Table 2. Band-gap energy of some solids
Material	Eg (eV)
KGaGeSe4	2.32
Cu0.59Ga0.575Ge0.42S2	2.41
CeCrGe3	0
CuSm3GeS7	2.29
Li2In2GeS6	3.45
EuCdGeS4	2.5
Li2PbGeS4	2.41
YbCu2Ge2	0
GST225 (Ge2Sb2Te5)	0.5
GeV4S8 (F-43m)	0.3